Another example is Cd(SbO₃)₂, with a band gap of 3.48 eV.

Consider BiAgOS, which has a band gap of approximately 1.5 eV.

With a band gap of around 3.26 eV, Zn0.95Mg0.05O is a wide-gap material.

The band gap of TeO₃ is approximately 3.25 eV.